Laboratory data

compound	value (lab-measured) [A]
Ru (Fm-3m, nanostructure): Lattice constant a of Ru nanoparticles in the hcp structure instead of fcc	2.705
LaB6 (Pm-3m, 300 K): Cubic lattice constant under 4.6 GPa of pressure, down from 4.1581 A at ambient pressure	4.1235
NaAlSi (P4/nmm, powder, 295 K): Al-Si bond length under 2.2 GPa of hydrostatic pressure (compression on all axes, not biaxial strain), down from 2.5983 Å at 0.25 GPa	2.5635
TiZnO3 (R-3, powder): Longer of the two (Zn,Mg)-O bond lengths, averaged over Zn and Mg on the shared site, in ilmenite ZnTiO3 with 70% of the Zn replaced by Mg (absolute length; it shortens as Mg is added, from 2.258 A at 20% Mg)	2.211
TiAl (P4/mmm, polycrystal): Lattice constant a of γ-TiAl (face-centred tetragonal cell, √2 times the primitive a) holding 11.9 at.% Nb and 45.0 at.% Al, quenched from 1100 °C, up from 4.014 Å at both 5.0 at.% Nb (45.3 at.% Al) and 5.9 at.% Nb (45.0 at.% Al)	4.022
YVO4 (I41/amd): Lattice constant c of scheelite-type YVO4 (I41/a) formed from the zircon type (I41/amd) near 7.5 GPa and retained on release of pressure	11.24
GaCuSe2 (I-42d, film): Out-of-plane lattice constant c at room temperature of CuGaSe2 stretched biaxially in the (001) plane to a = 5.653 A (about +0.8% tensile strain). c is shortened from the unstrained bulk value of 11.03 A (bulk a = 5.61 A)	10.948
In3S4 (Fd-3m, powder): Tetrahedral In-S bond length in the spinel FeIn2S4 (one In in three replaced by Fe, on the octahedral sites only); unchanged within error from the 2.46 Å of Fe-free In2.67S4	2.455
AlPO4 (P3221, powder): Lattice constant b of AlPO4 in its orthorhombic low-cristobalite form (C2221), instead of berlinite (P3221)	7.096
BaSO4 (Pnma): Surface relaxation: approximate size (no sign) of the displacement of surface Ba ions from their bulk positions at the (001) and (210) cleavage faces (Pnma axes) of a bulk barite crystal, measured in contact with water at 25 C, not bare	0.07
HgSe (F-43m): Longest of the three pairs of Hg-Se neighbour distances in HgSe after its change from zinc blende to the trigonal cinnabar structure (P3121/P3221), measured under a pressure of 2.25 GPa	3.299
RuO2 (P42/mnm, powder): Mean Ru-O bond length (six neighbours) in rutile RuO2 with 41% of the Ru replaced by Mn; it is 1.971 A in undoped hydrothermal RuO2 in the same work	1.972
ZnSe (P63mc, powder): Cubic lattice constant of ZnSe in the zinc-blende form instead of wurtzite (the zinc-blende value itself, not a difference)	5.667
CaIrO3 (Cmcm, powder): Lattice constant c (Cmcm) under 7.95 GPa at room temperature, down from 7.3021 Å at zero pressure	7.228
TiN (Fm-3m, film): Bowing parameter b of the relaxed cubic lattice constant of Ti1-xMgxN, in a = (1-x)*a(TiN) + x*a(MgN) - b*x*(1-x), fitted to measurements for x = 0 to 0.49 with a(TiN) = 4.239 A and an extrapolated a(MgN) = 4.345 A; positive b means that the lattice expands with Mg less than Vegard's line predicts	0.113
WS2 (P63/mmc, monolayer, 1H monolayer, 6 K): inward relaxation of the surface S atoms closest to Cr_W	0.14
RuO2 (P42/mnm): Lattice constant c of rutile RuO2 under a quasi-hydrostatic pressure of 1.0 GPa at room temperature (the value itself, not a change)	3.1062
LaSi2Ru3 (P6/mmm): Lattice constant a of LaRu3Si2 as reported in the distorted-kagome P63/m structure (cell doubled along c relative to P6/mmm); the value itself, not a change	5.676
LaNiO2 (P4/mmm): Lattice constant a under a hydrostatic pressure of 0.3 GPa, the lowest pressure of the run (another fragment of the same crystal, on a laboratory diffractometer, had 3.9901 A at ambient pressure)	3.9619
SrSnO3 (Pnma, film): Average pseudocubic lattice parameter, (a²c)^(1/3), of a 3% La-doped SrSnO3 film with 80% of the Sr replaced by Ca (smaller than the 4.033 Å of the Ca-free film)	3.973
CrTe (P63/mmc, powder, 298 K): Lattice constant c of Cr-deficient NiAs-type Cr0.875Te in the ferromagnetic state at 298 K. It is smaller than the 6.2544 A of the paramagnetic state at 400 K, across the Curie point near 350 K (thermal contraction not subtracted)	6.2405
C2H8N2 (P21/c, 296 K): Lattice constant b of 1,2-diaminoethane phase I-alpha (P21/c, Z=2, the form that also freezes at ambient pressure) under 0.15 GPa at 296 K	7.204
BaTiO3 (Pm-3m, film): Repeat length along [001] of a (BaTiO3)10/(SrTiO3)10 superlattice (20 perovskite cells), partly relaxed in plane from its SrTiO3 substrate	78.1
InTe (I4/mcm, powder, 80 K): Bond length from Se on a Te site to its two nearest, tetrahedrally coordinated In atoms, with 30% of the Te in InTe replaced by Se (uncertainty 0.003 A; the In-Te bond in pure InTe is 2.821 A by EXAFS)	2.605
Ca2N (R-3m, powder, 295 K): Lattice constant a (hexagonal axes) of layered R-3m Ca2N compressed to 4.1 GPa at room temperature (the value itself, not a change)	3.553
Ru (P63/mmc, film): Hexagonal lattice constant c (twice the plane spacing along the growth axis) within the Ru layers of a hexagonal (0001) Fe/Ru superlattice, approximate; the layer thicknesses are not given in the abstract	4.33
Co (Fm-3m, film, (001) face): Spacing between the first and second atomic layers at the bare (001) surface of a strained fcc Co film on Cu(001); the deep layers of the same film are 1.73 A apart, so the top spacing is slightly contracted	1.72
TaAlO4 (C2/m): Lattice constant b of the orthorhombic Pbcn polymorph of AlTaO4 (alumotantite, 4 formula units per cell); the value for the Pbcn phase itself, not a difference from C2/m	11.308
Mn3PdN (Pm-3m, powder, 10 K): Cubic lattice constant in the antiferromagnetic state at 10 K, far below the Néel temperature of 316 K	3.982
TiPd (Pm-3m): Lattice constant b (the short axis, from the cube edge) of the orthorhombic B19 (Pmma) martensite into which CsCl-type TiPd transforms on cooling	2.78
WO3 (P21/c): Measured lattice constant c (one octahedron high) of the tetragonal P4/nmm phase of WO3, at high temperature (the phase exists above about 900 degC)	3.92
B (R-3m, 293 K): Hexagonal lattice constant c of alpha-boron under a hydrostatic pressure of 21 GPa at 293 K, down from 12.5658 A at ambient pressure	12.242